Experimental results

| formula | unit cell, measured |
|---|---|
| NiGe (Pnma) | a = 5.381 Å, b = 3.428 Å, c = 5.811 Å, 13.40 Å³ per atom |
| Tb2Al3Si2 (C2/m) | a = 10.197 Å, b = 4.045 Å, c = 6.614 Å |
| Ti0.934Nb0.152Al0.914 (P4/mmm) | c = 4.057 Å |
| Rb2AgNbS4 (Fddd) | c = 23.54 Å |
| CsCa0.98Tm0.02Br1.8I1.2 (Pm-3m) | a = 5.865 Å |
| RbCdGeAs2 (P-1, 173 K) | a = 8.269 Å, b = 8.452 Å, c = 8.735 Å |
| Ni0.239Pt0.761 (Fm-3m) | a = 3.84 Å |
| C14H14Cl2N2OZn (P-1, 293 K) | 11.29 Å³ per atom |
| La0.5Bi0.5FeO3 (Pnma, ceramic, orthorhombic perovskite, Pbnm setting) | a = 5.564 Å, b = 5.581 Å, c = 7.884 Å |
| BaBrF (P4/nmm) | a = 4.508 Å, c = 7.441 Å, 25.20 Å³ per atom |
| NdCuSe2 (P21/c, 153 K) | a = 6.715 Å, b = 7.445 Å, c = 7.119 Å |
| Nb3Cl8 (P-3m1, powder, 300 K) | a = 6.746 Å, c = 12.281 Å |
| RbVF6 (R-3, powder) | c = 7.55 Å |
| MnWO4 (P2/c, monoclinic wolframite, 1.5 K) | a = 4.823 Å, b = 5.753 Å, c = 4.992 Å |
| C9H13 (P-1, 100 K) | 8.24 Å³ per atom |
| Al21Pt8 (I41/a, powder) | a = 12.961 Å, c = 10.676 Å |